Energy gap
- CuPS3: 2.2 eV
- sodium thiophosphate: 4.05 eV
- tricadmium diphosphide: 0.55 eV
- AgBi(PSe3)2: 1.4 eV